Experimental results

| formula | unit cell, experimental |
|---|---|
| Fe3Sn (P63/mmc, powder) | a = 5.46 Å, c = 4.35 Å |
| BaSe (Fm-3m) | a = 6.6 Å, 35.9 Å³ per atom |
| SrB4O7 (Pmn21) | a = 10.71 Å, b = 4.43 Å, c = 4.24 Å, 8.4 Å³ per atom |
| YDyV2O8 (I41/amd) | a = 7.13 Å, c = 6.3 Å |
| TaS2 (P63/mmc, film, 1 layer, 5 K) | a = 3.37 Å |
| KP2WO8 (P21/c, 293 K) | 14.3 Å³ per atom |
| Nd2BiO2 (I4/mmm, powder) | c = 13.67 Å |
| Cu4FeGe2S7 (C2, 296 K) | a = 11.74 Å |
| FeMo2S4 (Cc) | 16.4 Å³ per atom |
| C8H9Cu2I2N3 (P-1, 223 K) | 12.9 Å³ per atom |
| YbMn2Sb2 (P-3m1, 300 K) | a = 4.52 Å, c = 7.44 Å |
| Nb3NiS6 (P6322, powder) | a = 5.76 Å, c = 11.9 Å |
| Ti0.852Nb0.238Al0.910 (P4/mmm) | c = 4.06 Å |
| Ta0.5Hf0.5N0.5O1.5 (P21/c) | a = 5.04 Å, b = 5.1 Å, c = 5.24 Å |
| UPt2Si2 (P4/nmm) | a = 4.19 Å |
| Mn2B3H8C6BrO6 (P21/c) | 12.9 Å³ per atom |